CeAl2 has a band gap of 0 eV. It is a metal.

The valence and conduction bands of (Al0.11Ga0.89)2O3 are separated by 4.88 eV.

Ga0.25Al0.75As is a semiconductor. Its band gap is 2.0 eV.

CuAlBr4 has a band gap of around 4.39 eV.

Sr3Al2O6 (Eg = 6.3 eV) is an insulator.

Al is metallic, so its band gap is 0 eV.